SnS1.74Se0.26's band gap is approximately 1.92 eV. For SnP₂S₆, Eg = 2.3 eV. Pb₄SCl₆'s band gap is around 2.5 eV. BaZnSnS₄ possesses a band gap of 3.25 eV.